It takes 5.87 eV to lift an electron across the band gap of GdAG (Gd₃Al₅O₁₂). Another example is Pb2.2Sn0.8O4, with a band gap of 2.5 eV. BaSrZnWO₆ has a 3.5 eV band gap. For CsOs₂O₆, the band gap is zero. Dibismuth tetroxide (BiO₂) possesses a band gap of about 2.0 eV. CuTaO₃ has a 2.23 eV band gap.